## GaAs (F-43m, nanostructure, zinc blende, 12 K): hydrostatic deformation potential of the band-edge emission, dE/(dV/V), tensile strain
Measured results
value: -9 eV